Values from experiment

- CaGe3 (I4/mmm, McMillan): electron–phonon coupling constant (lab-measured) 0.72
- Re0.15Mo0.85 (Im-3m, McMillan): electron–phonon coupling constant (lab-measured) 0.62
- Li2Si3Ir (P63/mmc, polycrystal, McMillan): electron–phonon coupling constant (lab-measured) 0.52
- SrGe3 (I4/mmm, polycrystal, McMillan): electron–phonon coupling constant (lab-measured) 0.7
- CaPd2As2 (I4/mmm, McMillan): electron–phonon coupling constant (lab-measured) 0.474
- Ba0.89Sr0.11Pb3 (R-3m, McMillan): electron–phonon coupling constant (lab-measured) 0.69
- LiBi (P4/mmm, McMillan): electron–phonon coupling constant (lab-measured) 0.66
- Al (Fm-3m, tunnelling): electron–phonon coupling constant (lab-measured) 0.42
- LaInPd (P-62m, polycrystal, McMillan): electron–phonon coupling constant (lab-measured) 0.57
- LaPtSi3 (I4mm, polycrystal, McMillan): electron–phonon coupling constant (lab-measured) 0.47
- SrRh2 (Fd-3m, polycrystal, McMillan): electron–phonon coupling constant (lab-measured) 0.7
- TaRuSi (Ima2, ceramic, orthorhombic TiFeSi type, McMillan): electron–phonon coupling constant (lab-measured) 0.58
- Ga (C2/c, by tunnelling): electron–phonon coupling constant (lab-measured) 0.97
- SrRh2 (Fd-3m, McMillan): electron–phonon coupling constant (lab-measured) 0.71
- LaPd3P (I-43m, polycrystal, McMillan): electron–phonon coupling constant (lab-measured) 0.38
- Re0.6Mo0.4 (P42/mnm, McMillan): electron–phonon coupling constant (lab-measured) 0.58
- VAl10.1 (Fd-3m, cubic Mg3Cr2Al18-type, McMillan): electron–phonon coupling constant (lab-measured) 0.42
- ThPt4Ge12 (Im-3, polycrystal, McMillan): electron–phonon coupling constant (lab-measured) 0.66
- OsB2 (Pmmn, McMillan): electron–phonon coupling constant (lab-measured) 0.5
- Sn0.825In0.175Te (Fm-3m, McMillan): electron–phonon coupling constant (lab-measured) 0.6139
- Bi1.8Pb0.2Pd (I4/mmm, McMillan): electron–phonon coupling constant (lab-measured) 0.68
- SrAl0.9Ga0.1Ge (P-6m2, McMillan): electron–phonon coupling constant (lab-measured) 0.69
- NbTaTiVZr (Im-3m, McMillan): electron–phonon coupling constant (lab-measured) 0.75
- La3Pd4Ge4 (Immm, polycrystal, McMillan): electron–phonon coupling constant (lab-measured) 0.55
- WP (Pnma, McMillan): electron–phonon coupling constant (lab-measured) 0.453
- Ta (Im-3m, tunnelling): electron–phonon coupling constant (lab-measured) 0.78
- HfTaTi (Im-3m, McMillan): electron–phonon coupling constant (lab-measured) 0.77
- ThIr3 (R-3m, ceramic, rhombohedral PuNi3 type, McMillan): electron–phonon coupling constant (lab-measured) 0.74
- TaPbS2 (P63/mmc, McMillan): electron–phonon coupling constant (lab-measured) 0.69
- Nb4SiNi (P4/mcc, McMillan): electron–phonon coupling constant (lab-measured) 0.6
- YB2C2 (P4/mbm, polycrystal, McMillan): electron–phonon coupling constant (lab-measured) 0.4
- HfTa (Im-3m, McMillan): electron–phonon coupling constant (lab-measured) 0.896